For CuLa3GeS7, Eg = 2.57 eV.

Eg(KYGeS4) = 3.15 eV.

Eg(Ge(SeO3)2) = 5.27 eV.

Tl4GeS4 is a semiconductor. Its bandgap is about 2.1 eV.

Eg(Sr3GeOS4) = 4.1 eV.

La5Ge3 is a metal (Eg = 0 eV).